Table 2. Gap of some solids
Material	$E_g$ (eV)
Ce₂SiS₅	2.34
CeSbSe₂O	0.6